With a band gap of 1.9 eV, Cs₂SnGeBr₆ is a semiconductor. Another example is Cu₂BaSnSe₂S₂, with a band gap of 1.63 eV. SnBi₂S₄ is a semiconductor whose band gap is approximately 0.54 eV. Pd₂YSn is metallic, so its band gap is 0 eV.